Experimental results

In the laboratory, Fe3Sn (P63/mmc, powder) shows a unit cell of a = 5.463 Å, c = 4.355 Å. According to lab measurements, CuAlO2 (R-3m, delafossite, hexagonal setting) has a unit cell of a = 2.854 Å, c = 16.926 Å.